Consider YbVO4, which has a band gap of 3.79 eV.

The valence and conduction bands of BiSnSbO6 are separated by around 2.83 eV.